Bismuth oxyiodide (BiOI) is a semiconductor. Its band gap is around 1.79 eV.

The accepted value for the band gap of silver(I) periodate (AgIO₄) is around 1.69 eV.

$E_g$(strontium orthoplumbate) = 1.75 eV.

With a band gap of 4.18 eV, strontium metaniobate is a wide-gap material.